The gap of Ba2SnSe3F2 (2.49 eV) is narrower than that of Zn(OH)F (3.6 eV). The gap of CaF2 is about 12.0 eV. With a gap of approximately 2.58 eV, C16H22Br6F2N2Sn is a semiconductor. LaSF is a semiconductor with a gap of approximately 2.8 eV. Take the gap of CeSF to be about 2.08 eV. The conduction band of TaO2F lies 4.1 eV above its valence band. Zn2NF is a semiconductor with a gap of about 2.8 eV. K2SiF6 has a gap of 9.6 eV. HgEuSnS4 has a gap of around 2.14 eV.